How wide is the forbidden gap in strontium niobium oxynitride (SrNbO2N)? It's 1.8 eV. What is the forbidden gap of Nb3Au? It has none, as it is a metal. NbCu3Se4 is a semiconductor with a forbidden gap of 2.14 eV. Take the forbidden gap of niobium dioxide fluoride to be around 3.2 eV. Eg(Pb3Nb2O8) = 2.72 eV. The forbidden gap in niobium(IV) oxide (NbO2) amounts to about 0.88 eV. Another example is Cu3NbS3.4Se0.6, with a forbidden gap of 2.44 eV. Nb3Se4 has no forbidden gap: it is a metal. NbS2Cl2 has a 1.89 eV forbidden gap. What is the forbidden gap of strontium metaniobate (SrNb2O6)? It is 4.18 eV.